compound	refractive index (experimental)
KTa0.81Nb0.19O3 (Pm-3m, at 1539 nm)	2.1701
HgS (P3121, at 620 nm, in the basal plane, 295 K)	2.9028